Cs2UCl6 is a wide-gap material with a band gap of approximately 3.17 eV. For ZnHg3S2Cl4, the band gap is about 2.65 eV.